Co₂Ge
Band-gap energy: 0 eV

GeS0.46Se0.54
Band-gap energy: 1.36 eV

Y₂AlGe₃
Band-gap energy: 0 eV

LaIrGe₃
Band-gap energy: 0 eV

Ca₂GeGa₂S₆O
Band-gap energy: 3.15 eV

Ge₅Ir₃Y₂
Band-gap energy: 0 eV

Ag₂GeTe₃
Band-gap energy: 0.25 eV

Tl₂Ge₂Se₅
Band-gap energy: 2.0 eV

Sr₂CdGe₂OS₆
Band-gap energy: 3.13 eV

Li₂CdGeSe₄
Band-gap energy: 2.5 eV